The accepted value for the band gap of Li3Ge3Se6 is approximately 2.08 eV. The accepted value for the band gap of Hg0.85Mn0.15Se is around 0.41 eV. The valence and conduction bands of Cu2BaSiSe4 are separated by 2.62 eV. Going from AgBiSe2 to CaSe, the band gap rises from 0.6 eV to 3.85 eV. The band gap of PbSe (0.27 eV) is narrower than that of Zn5CdSe6 (2.43 eV). The accepted value for the band gap of Mg(ScSe2)2 is around 2.3 eV. K2FeGe3Se8 is a semiconductor whose band gap is 1.95 eV. Tl0.9In0.9Sn0.1Se2 is a semiconductor with a band gap of approximately 1.66 eV.